For Sn₄Se₃S, Eg = 0.94 eV. Li₂BaSnSe₄ has a 2.18 eV band gap.